Consider Cs2NaLa0.995Ce0.005Br6, which has a forbidden gap of about 5.95 eV. For CeNiIn4, the forbidden gap is zero. The forbidden gap of CeB2Rh2C is 0 eV, as it is metallic. Ce2O3 is a semiconductor whose forbidden gap is about 2.4 eV. Another example is BaCeCuS3, with a forbidden gap of 1.8 eV. Ce3Al11 has a forbidden gap of 0 eV. It is a metal. Ce5Rh4 is a metal (Eg = 0 eV). CeRu3Si2 is a metallic conductor, and has no forbidden gap. The forbidden gap in Cu2CeSe3 amounts to 0.22 eV. CsCe2CuSe4 is a semiconductor whose forbidden gap is approximately 1.55 eV.